Table 6. Band gap of some solids
Material	E_g (eV)
B6Si	0.5
Zr0.75Nb0.25B2	0
BS	3.1
La3Ni2B2N3	0
LuRuB2	0
UB2C	0
B4Ir4Tm	0
YbB6	0.3
BaBiBS4	2.34
Al(FeB)2	0